K2Hg6S7 (E_g = 1.51 eV) is a semiconductor. Hg5Tl7 is a metal (E_g = 0 eV). Hg5In2Te8 is known to have a bandgap of 0.7 eV. For Cs2Hg6S7, the bandgap is about 1.63 eV. The accepted value for the bandgap of Li2HgSnSe4 is 1.93 eV. Tl2Hg3Te4 is known to have a bandgap of around 0.9 eV.